With a forbidden gap of about 2.24 eV, Sr₂FeGe₂S₆O is a semiconductor.

The valence and conduction bands of iron(III) oxide (Fe₂O₃) are separated by approximately 2.2 eV.